Some typical values of the forbidden gap are 0 eV for Fe3Al, 3.5 eV for CsAl0.33W1.67O6, 0 eV for UAl3, 4.1 eV for Al2S3, 0 eV for AlRu and 0 eV for AlBMo.